Sc(IO3)3 is a wide-gap material with a band gap of 4.52 eV.

Y2I2C2 has no band gap: it is a metal.

BiI3 has a band gap of about 1.7 eV.

For CrI3, Eg = 1.2 eV.

The accepted value for the band gap of LiI is 6.1 eV.

Take the band gap of Bi4Br3IO4 to be 2.02 eV.

BaNbO(IO3)5 (Eg = 3.64 eV) is a wide-gap material.

How wide is the band gap in BiOBr0.375I0.625? It's about 1.76 eV.

For Cs2NaYI6, the band gap is 3.65 eV.

Another example is Cs2SnI5.28Cl0.72, with a band gap of 1.38 eV.